Laboratory data

Researchers measured BaSO4 (Pnma, relative to liquid CS₂, by solid-state NMR, for S) and found that its NMR chemical shift is 330 ppm.